composition	Debye temperature (measured) [K]
Fe0.587Ni0.413 (Fm-3m, elastic)	383
CrSb (P63/mmc, calorimetric)	318
Ba0.42Ni4Sb8.2Sn3.8 (Im-3, calorimetric)	265
Sr3NiRhO6 (R-3c, polycrystal, calorimetric)	290
Pr(MnGe)2 (I4/mmm, polycrystal, calorimetric)	306
LaRhSb (Pnma, orthorhombic TiNiSi-type, calorimetric)	252
Cr0.998Fe0.002O2 (P42/mnm, calorimetric)	593
ZrFe2 (Fd-3m, polycrystal, elastic)	432
Sr2Cr3As2O2 (I4/mmm, ceramic, tetragonal Sr2Mn3As2O2-type, calorimetric)	320
Ca2Cu6P5 (I4/mmm, from the heat capacity's T³ term, on a polycrystal)	265
LaRu2 (Fd-3m, roughly)	158
Ta1.03Se2 (P-6m2, 4-layer polytype, calorimetric)	157
CeRhSi2 (Cmcm, orthorhombic CeNiSi2-type, calorimetric)	315
BAs (F-43m, calorimetric)	668
PbTe (Fm-3m, elastic)	177
Sr2CuTe0.4W0.6O6 (I4/m, calorimetric)	396
AgGaS2 (I-42d)	255
Ce (Fm-3m, polycrystal, elastic)	137
CaAgBi (P63mc, calorimetric)	185
Nb0.4Zr0.6 (Im-3m, calorimetric)	190
ScPd2Sn (Fm-3m, ceramic, cubic L21 Heusler, calorimetric)	277
Li3Zn2SbO6 (C2/m, polycrystal, calorimetric)	515
CrSBr (Pmmn, calorimetric)	245
Na0.6CoO2 (P63/mmc, gamma phase, layered, prismatic Na, calorimetric)	316